CuGa0.3Al0.7O2 (E_g = 2.1 eV) is a semiconductor.

What is the energy gap of LiIn(IO3)4? It is around 4.27 eV.